| Compound | Band gap (eV) |
|---|---|
| Ir | 0 |
| IrSb2 | 0.98 |
| IrV2 | 0 |
| Ir3Y | 0 |